Reported measurements

- SrTaNO2 (I4/mcm, powder): Ba fraction x in Sr1-xBaxTaO2N at which the perovskite changes from tetragonal (lower x) to cubic (higher x); the solid solution forms over the whole range from x = 0 to 1: value (measured) 0.5 Ba fraction x